What is the band gap of TaFe₂? It has none, as it is a metal. The valence and conduction bands of cadmium pyrotantalate are separated by 3.35 eV.